For BaCd2P2, $E_g$ = 1.46 eV.

The bandgap of Ba2GdInSe5 is 2.24 eV.

It takes around 2.13 eV to lift an electron across the bandgap of BaV2SeO8.

For BaGeOS2, $E_g$ = 4.43 eV.